Energy gap
- CsSn0.28Ge0.72Br3: 2.3 eV
- YbAgGe: 0 eV
- Cu2ZnGeS4 (orthorhombic): 2.1 eV
- Nb3Ge: 0 eV
- MnFeCoGe: 0 eV
- TaGe0.5Si1.5: 0 eV
- FeGeU: 0 eV
- Mg2GeSe4: 2.02 eV
- Sr1.3Pb0.7GeSe4: 1.65 eV
- CePt4Ge12: 0 eV